Measured properties

| compound | value [eV], lab-measured |
|---|---|
| SiC (P63mc, 6-layer polytype): Deeper of the two acceptor levels of dilute Be in 6H-SiC (attributed to the double acceptor's second ionisation), as its height above the valence band top (positive = into the gap), from the Hall effect | 0.6 |
| TiO2 (P42/mnm, in the basal plane): Activation energy for diffusion of interstitial hydrogen in rutile perpendicular to the c axis (positive barrier), measured at elevated temperatures up to 700 C; not a formation energy | 1.28 |
| Sb2S3 (Pnma, film): Activation energy of the deep electron trap in a Na-incorporated Sb2S3 film (Na amount and site not given in the abstract). It is 0.61 eV in the Na-free film, so Na makes the trap 0.05 eV deeper; the trap exists without Na and is not a level of Na itself | 0.66 |
| LiCl (Fm-3m): Photon energy of the F absorption band of LiCl: the 1s to 2p transition of the electron bound at a neutral Cl vacancy. Measured values run from 3.25 to 3.3 eV, against a host band gap of 9.4 eV | 3.25 |
| TiC (Fm-3m): Activation energy of titanium self-diffusion in TiC0.67 to TiC0.97 at 2193-2488 K: formation plus migration energy of the defect that carries Ti, which may be a Ti vacancy bound to C vacancies rather than an isolated one | 7.578 |
| BaS (Fm-3m): Photon energy of the highest of three partly resolved peaks in the optical absorption band that F centres (sulfur vacancies holding electrons) add below the band gap of BaS; a transition within the centre, not a level measured from a band edge | 2.75 |
| SnO (P4/nmm, film): Sn vacancy acceptor level in SnO, energy above the valence band maximum (positive = inside the 0.68 eV gap); a measured subgap density-of-states peak, assigned to the Sn vacancy by comparison with published DFT levels | 0.06 |
| AlNi (Pm-3m): Binding enthalpy between an isolated In atom on an Al site of B2 NiAl (trace In, dilute limit) and a Ni vacancy in its first neighbour shell; positive means attraction. Upper end of the measured range of 0.18 to 0.24 eV | 0.24 |
| BN (P63/mmc, powder, 8 K): Indirect (Γ–X) optical band gap of BN after the change from hexagonal (P63/mmc) to zinc blende; hexagonal BN gave 5.96 eV in the same study, so the cubic phase's is the larger (8 K, ±0.03 eV) | 6.36 |
| GaN (P63mc, 4.2 K): Photon energy of the photoluminescence line assigned to an exciton bound to Na in Na-implanted, annealed GaN at 4.2 K (the free exciton is at 3.4744 eV in the same work; dilute Na, lattice site not determined) | 3.4527 |
| In3S4 (Fd-3m, film, 60 nm): Onset photon energy of the sub-gap absorption due to V levels in spinel In2S3 (In-deficient In3S4; host gap about 2.1 eV) with 3.0 at.% V of all atoms, from the relative difference against a Nb-doped reference film; which band edge takes part is not established | 1.43 |
| SrTe (Fm-3m, powder): Electron affinity of the SrTe surface, not resolved by crystal face: energy of the vacuum level above the conduction-band minimum (positive means vacuum lies higher), from thermionic emission combined with conductivity | 2.4 |
| Si (Fd-3m, film): Energy of the lowest observed (indirect) interband transition of a Si4/Ge4 superlattice (n = 4) strained to Si(001); its final state may lie in the superlattice or in the Si substrate | 0.8 |
| BaTiO3 (R3m, along c): Band gap of BaTiO3 in its tetragonal P4mm phase at room temperature, for light polarized parallel to the ferroelectric axis. This is the gap itself, not a shift from the R3m phase, and is estimated indirectly from an exponential (Urbach) absorption edge | 3.38 |
| Na3AlF6 (P21/c, 295 K): Photon energy of the green photoluminescence band that the authors assign to the F centre (an electron trapped at a fluorine vacancy; which F site is not identified) in natural cryolite. It is an emission peak at room temperature under 3.34 eV excitation, and grows after 1.14 GeV uranium-ion and UV irradiation. The assignment is inferred from this behaviour, not proved | 2.27 |
| GaP (F-43m, film, 4 K): Lowest superlattice emission energy (direct, type I gap) of a GaAs/GaP (001) superlattice with unequal layers, 17.0 A of GaAs and 7.5 A of GaP per period, at 4 K | 1.77 |